Gd2SeO2 is a wide-gap material with a forbidden gap of approximately 3.6 eV.

What is the forbidden gap of HfSe2? It is around 1.13 eV.

Take the forbidden gap of SnS0.4Se1.6 to be approximately 1.41 eV.

The forbidden gap of CsCdGdSe3 is approximately 2.6 eV.

The valence and conduction bands of SnTe(PbSe)4 are separated by 0.14 eV.

RbNi2Se2 is metallic, so its forbidden gap is 0 eV.

For TlDyP2Se6, $E_g$ = 2.03 eV.

KCu4Se3 is metallic, so its forbidden gap is 0 eV.

Consider EuSe, which has a forbidden gap of approximately 1.8 eV.

The valence and conduction bands of Li0.2Na0.8AsSe2 are separated by around 1.57 eV.